Some typical values of the band-gap energy are 1.44 eV for K2Fe4O7, 4.01 eV for K2SbF2Cl3, 2.17 eV for potassium hexabromotellurate (K2TeBr6), 2.49 eV for K3Cu3Th2S7, 2.3 eV for KBiP2S6 and 1.67 eV for KSbS2.